{"formula": "Sr(MnAs)2 (P-3m1, 6 K): Upper limit (experimental resolution) on any relative lattice distortion away from trigonal symmetry caused by antiferromagnetic ordering in SrMn2As2; no distortion was detected down to 6 K", "source": "lab-measured", "value [1e-4 1]": 3}